{"formula": "C17H20F2N4O3S (P1, 293 K)", "source": "lab-measured", "unit cell": "9.35 Å³ per atom"}
{"formula": "LuTe (Fm-3m)", "source": "lab-measured", "unit cell": "a = 5.961 Å, 26.48 Å³ per atom"}
{"formula": "Cs3Sb0.86Bi1.14Br9 (P-3m1)", "source": "lab-measured", "unit cell": "a = 7.933 Å, c = 9.791 Å"}
{"formula": "UNi2 (P63/mmc)", "source": "lab-measured", "unit cell": "a = 4.97 Å, c = 8.253 Å"}